| Crystal | Band-gap energy (eV) |
|---|---|
| SmSF | 2.53 |
| GeS0.63Se0.37 | 1.42 |